Some typical values of the band gap are 0.12 eV for V6O13, 2.96 eV for V2Zn3O8, 3.66 eV for Lu0.5Tm0.5VO4 and 3.75 eV for Sr3V2O8.